CaLa4Ti4O15 is a wide-gap material with a band gap of about 3.79 eV. LaRu3Si2 has a band gap of 0 eV. It is a metal.